Barium yttrium tantalate possesses a gap of approximately 4.6 eV.

Yttrium indium oxide is known to have a gap of approximately 3.8 eV.

The accepted value for the gap of CsYSiS4 is 3.8 eV.

What is the gap of Y2O2Bi? It has none, as it is a metal.

The gap of YHg3 is 0 eV, as it is metallic.

Y5Ge3 is a metal (E_g = 0 eV).

YFO (YFeO3) (E_g = 2.6 eV) is a semiconductor.

Mg2YVO6 is a semiconductor. Its gap is 2.9 eV.

Ru2Y is metallic, so its gap is 0 eV.

SrY2S4 exhibits a gap of 3.1 eV.